The accepted value for the gap of cesium hexabromoplatinate is about 1.88 eV. $E_g$(Pb3.0SBr2.6I1.5) = 2.33 eV.